The bandgap is 1.98 eV for CaIn2S4, 0 eV for In3Sn, 2.09 eV for Ga0.6In1.4Se3, 0 eV for CePd2In, 0 eV for In3Ir, 2.9 eV for Zn2In2O5, 2.02 eV for BaCu3InS4, 1.16 eV for CuInS1.2Se0.8, 4.28 eV for Ba2InO3F and 0.55 eV for In0.14Ga0.86Sb.